Values from experiment

composition, source, value [eV]
"CdS (P63mc, 903 K): Second ionisation energy of the sulfur vacancy in CdS (the +/2+ level, positive as depth below the conduction-band edge), estimated through a defect model from dark conductivity measured in sulfur vapour near 630 °C", measured, 0.48
"CaF2 (Fm-3m): Depth of the ground state of divalent Ce (Ce2+, a dilute impurity on the Ca site, amount not stated) below the CaF2 conduction-band bottom, from the photoconductivity threshold; positive means inside the gap. Quoted from Pedrini et al. (1981); the quoting authors assign it to Ce2+ next to an anion vacancy", measured, 1.6
"CdTe (F-43m, zincblende): shear deformation potential b, earlier experiment", measured, -1.4
"GaN (F-43m): Band-gap bowing coefficient of zinc-blende GaN(1-x)As(x), from one parabola fitted jointly to 2 K photoluminescence of N-rich layers (0.3% and 4% of N replaced by As) and absorption of As-rich layers (up to 4% N). The negative sign means the gap lies below the straight line between GaN and GaAs, so As lowers the gap of GaN", measured, -18
"Sn (Fd-3m): Trigonal shear deformation potential d of the Gamma8+ band edge of zero-gap alpha-Sn (Bir-Pikus convention, tensile strain positive). It sets the gap at Gamma under (111) biaxial or [111] uniaxial strain as (2/sqrt3) x d x (strain along [111] minus strain in the (111) plane); negative d means in-plane tension opens a gap and in-plane compression makes the bands overlap", measured, -4.1
"WO3 (P6/mmm, nanostructure): Band-gap onset in EELS under tension along [0001] (the c axis, not an in-plane direction): outer side of a bent hexagonal WO3 nanowire, where the (0001) spacing is 0.400 nm against 0.382 nm in a straight segment (about +4.7%, tensile positive). The compressed inner side gives 2.6 eV, so c-axis tension narrows the gap. The authors treat the onsets as qualitative indicators of the gap", measured, 2.1
"GaP (F-43m): Thermal ionization energy of the Zn acceptor in GaP (level above the valence-band maximum) at the lowest Zn concentration studied, 6.7e16 cm-3; uncertainty 0.002 eV. It falls rapidly above 2e17 cm-3, and conduction is metallic at 2.1e19 cm-3", measured, 0.06
"ZnS (F-43m, film, 295 K): Band-gap bowing parameter b of ZnS1-xTex at room temperature: the x^2 coefficient of the fit Eg(x) = 3.73 - 5.27x + 3.80x^2 eV to measured gaps, x being the fraction of S replaced by Te; positive means the gap lies below the straight line between ZnS and ZnTe", measured, 3.8
"CsI (Pm-3m): Photon energy of the emission from a relaxed exciton bound to an empty (positively charged) iodine vacancy in CsI, at liquid-helium temperature; the intrinsic emission lies at 3.67 eV", measured, 2.72
"GaCuSe2 (I-42d): Optical bowing coefficient b of the lowest band gap of CuGa(Se1-xTex)2, defined by Eg(x) = (1-x)Eg(CuGaSe2) + x Eg(CuGaTe2) - b x(1-x); positive b means that replacing Se by Te puts the gap below the linear interpolation (measured by Chatraphorn et al. 1985)", measured, 0.34
"SiC (P63mc, 4-layer polytype): Depth below the conduction band edge (positive = inside the gap) of the shallower of the two levels of trace Ti in n-type 4H-SiC", measured, 0.13
"GaP (F-43m, 80 K): GaP's valence-band tetragonal shear deformation potential b (Pikus-Bir convention), which sets the heavy-hole/light-hole splitting 2|b||e_zz - e_xx|; negative means the Mj = 3/2 band moves down under uniaxial compression. Measured under uniaxial compression, not biaxial strain, and converted with estimated compliances (±0.15 eV)", measured, -1.3
"LiTaO3 (R3c, powder): Absorption-onset energy gap (Cu(I) donor levels to the conduction band) of LiTaO3 with 2% of its Li exchanged for Cu(I), the Cu concentrated near the particle surfaces; lowered from the 4.8 eV band gap of the untreated powder", measured, 2.8
"TiO2 (Pbca, nanostructure): Band gap of TiO2 in the anatase structure from an indirect-transition Tauc plot (the gap itself, not a difference), equal to the 3.25 eV of brookite (Pbca) found the same way", measured, 3.25
ZnSnP2 (I-42d): Thermal activation energy of holes from the native acceptor attributed to the Zn-on-Sn antisite; positive means the level lies above the valence band maximum, measured, 0.105
"Co (Fm-3m): Heat of solution of carbon in fcc cobalt, per C atom, relative to precipitated graphitic carbon (positive: dissolving costs energy, and precipitation releases it). It is the Arrhenius slope of the carbon solubility against inverse temperature, and includes a magnetic contribution from ferromagnetic Co. The dissolved carbon in real cobalt is interstitial, not substitutional", measured, 0.791